CrAg(PS3)2 is characterized by a gap of 1.32 eV.

As0.7P0.3 ($E_g$ = 0.28 eV) is a narrow-gap material.

The conduction band of Na3PS4 lies about 4.05 eV above its valence band.

Cs2MnP2Se6 exhibits a gap of approximately 2.19 eV.

Cs4GeP4Se12 has a 2.0 eV gap.

LiMgP0.83V0.17O4 ($E_g$ = 3.9 eV) is a wide-gap material.

With a gap of 8.7 eV, LaPO4 is an insulator.

The gap of NaGe3P3 (2.06 eV) is narrower than that of ZnP2 (P41212) (2.21 eV).

How wide is the gap in Th3P4? It's about 0.43 eV.